## Fe4N (P-43m, film, 10 K): Approximate total moment per formula unit at 10 K of ferromagnetic Fe4N in its Pm-3m (gamma-prime) structure; the value in that phase, not a difference from P-43m
Experimental results
value: 8.5 muB per Fe4N formula unit